Measured properties

compound & method & highest magnon energy [meV] \\
\hline
CoRh2O4 (Fd-3m, roughly, at 4 K, by inelastic neutron scattering, on a powder) & experiment & 3.8 \\
FeGe2 (I4/mcm, at the top of the dispersion along c, at 11 K, by inelastic neutron scattering) & experiment & 400 \\
CeSb2 (Cmce, roughly, at 2 K, by inelastic neutron scattering, on coaligned single crystals) & experiment & 5 \\
Ca3MnZnO6 (R-3c, roughly, at 5 K, by inelastic neutron scattering, on a powder) & experiment & 5 \\